RuSbTe ($E_g$ = 0.5 eV) is a semiconductor. Take the band gap of AgInTe₂ to be around 0.96 eV. Bi₂Te₃ and ZnSe0.91Te0.09 have band gaps of 0.15 and 2.42 eV, respectively. Another example is Mn(BiTe₂)₂, with a band gap of 0.17 eV. GaTe0.65Se0.35's band gap is around 1.8 eV. Te possesses a band gap of around 0.33 eV. Consider PbTb₂Te₄, which has a band gap of 0.49 eV. $E_g$(TeO₃) = 3.25 eV. Hg₃Te₂Br₂ has a 2.7 eV band gap.